Table 6. Gap of some solids
Material	E_g (eV)
CeRhSi2	0
La5Rh4	0